Pb7Sb8S19 exhibits a band gap of 1.4 eV. For lead dioxide, the band gap is 1.7 eV. PbTe0.65Se0.35 exhibits a band gap of 0.3 eV. Take the band gap of Pb0.1Cd0.9I2 to be 2.96 eV. CuSbPbS1.5Se1.5 (E_g = 1.06 eV) is a semiconductor. The accepted value for the band gap of lead selenite is 3.17 eV.